Table 1. Forbidden gap of some solids
Material	$E_g$ (eV)
SbSI	1.84
CuSbPbS1.5Se1.5	1.06